| Material | Gap (eV) |
|---|---|
| BaAlBO₃F₂ | 7.52 |
| KNiF₃ | 6.2 |
| SmSF | 2.53 |
| BaSrInO₃F | 4.08 |